| Material | Forbidden gap (eV) |
|---|---|
| Pb₉As₄S₁₅ | 1.6 |
| arsenic(III) selenide (As₂Se₃) | 2.1 |
| Rb₃Ta₂AsS₁₁ | 2.21 |
| iron diarsenide (FeAs₂) | 0.2 |
| AsSBr | 2.5 |
| As0.72P0.28 | 0.17 |
| Cu₃AsSe₄ (I-42m) | 0.88 |
| As₃W₂ | 0 |
| GaP0.5As0.5 | 2.03 |
| arsenic (As) | 0.3 |